Lanthanum digermanide (LaGe2) has no bandgap: it is a metal.

The accepted value for the bandgap of La2Mn2Se2O3 is approximately 1.38 eV.

La4As3 has a bandgap of 0 eV. It is a metal.

For LaTmS3, E_g = 1.6 eV.

La2O2SO4 is characterized by a bandgap of about 5.3 eV.

The bandgap of AgLa3GeS7 is approximately 2.5 eV.

AlLa3 is metallic, so its bandgap is 0 eV.

LaPb3 is a metal (E_g = 0 eV).

It takes 1.87 eV to lift an electron across the bandgap of lanthanum(III) hydride (LaH3).

Another example is CaLa2Ti3O10, with a bandgap of around 3.4 eV.